Ho₂Al₃Si₂ is a metallic conductor, and has no band gap. HgEuGeSe₄ (E_g = 1.97 eV) is a semiconductor. With a band gap of 2.72 eV, Cs₂HgSn₃S₈ is a semiconductor. CsHgGdSe₃ is a semiconductor. Its band gap is 2.54 eV. Hg₂GeTe₄ is a narrow-gap material whose band gap is approximately 0.4 eV. For Hg₃Te₂Br₂, E_g = 2.7 eV.